Pb₃Se₂Br₂ has a band gap of approximately 1.48 eV.

$E_g$(PbO (tetragonal)) = 1.9 eV.

The band gap of TaPbS₂ is 0 eV, as it is metallic.

AgPbBiTe₃ is known to have a band gap of around 0.28 eV.

What is the band gap of Pb₇Bi₄Se₁₃? It is around 0.29 eV.

PbGa₄S₇ exhibits a band gap of 3.08 eV.